How wide is the band gap in Pb0.4Ca0.3Sr0.3MoO4? It's 3.4 eV.

For Ca3Fe2Cl2O5, the band gap is 2.08 eV.

CaAlSiN3 exhibits a band gap of around 4.91 eV.

Ca3Ti2O7 has a band gap of 3.94 eV.

How wide is the band gap in CaCuO2? It's around 1.5 eV.

CaMg2AlN3 is a wide-gap material. Its band gap is 3.54 eV.

CaFe4Sb12 is metallic, so its band gap is 0 eV.

CaC6 is a metallic conductor, and has no band gap.

For Ca3GeO, $E_g$ = 0.8 eV.

Ca3Ir4Sn13 has a band gap of 0 eV. It is a metal.